The conduction band of La5Ti2AgS5O7 lies approximately 2.2 eV above its valence band.

BT4 is characterized by an energy gap of approximately 3.7 eV.

How wide is the energy gap in Sr0.95Ti0.95Cu0.05O3? It's 3.27 eV.

Titanium trisulfide (TiS3) ($E_g$ = 1.07 eV) is a semiconductor.

Ti2S is metallic, so its energy gap is 0 eV.

Ca0.98Mg0.02TiO3's energy gap is 3.44 eV.

SrLa4Ti4O15 is a wide-gap material with an energy gap of approximately 3.82 eV.

$E_g$(RbTiPO5) = 3.35 eV.

With an energy gap of 1.65 eV, Zr0.8Ti0.2S3 is a semiconductor.

Titanium monoboride (TiB) is a metal ($E_g$ = 0 eV).